Cs2AgF4 is known to have a band gap of approximately 2.2 eV.

AgIn5Se8 has a 1.1 eV band gap.

Ag2PbSiS4 has a band gap of 1.87 eV.

AgBr is a semiconductor. Its band gap is 2.6 eV.

The band gap of AgMg is 0 eV, as it is metallic.

Ag3SbS3 is a semiconductor whose band gap is 1.8 eV.